LaRuSi3 has no forbidden gap: it is a metal.

Lu2Si2O7 is an insulator with a forbidden gap of around 7.15 eV.

LaSi5 is a metallic conductor, and has no forbidden gap.

What is the forbidden gap of IrSiY? It has none, as it is a metal.

For Os2Si3, the forbidden gap is approximately 2.3 eV.

SmPt3Si is a metal ($E_g$ = 0 eV).

For B6Si, the forbidden gap is about 0.5 eV.

For Cu2ZnSiSe4, the forbidden gap is 2.2 eV.

LiLaSiS4 ($E_g$ = 3.71 eV) is a wide-gap material.

What is the forbidden gap of URu2Si2? It has none, as it is a metal.